Band gap
- CuInS1.2Se0.8: 1.16 eV
- Ga₂SeTe₂: 1.27 eV
- Cu2CdGeS3.2Se0.8: 1.88 eV
- Nb₃Se₁₂I: 0.2 eV